AgMnO2 has a 1.43 eV bandgap.

The bandgap of Ca0.98Mg0.02TiO3 is 3.44 eV.

Bi1.5Sb0.5YO4Cl is known to have a bandgap of approximately 2.1 eV.

CaTaO2N and Bi2ZnOB2O6 have bandgaps of 2.4 and 3.03 eV, respectively.

KV3O8 has a 1.91 eV bandgap.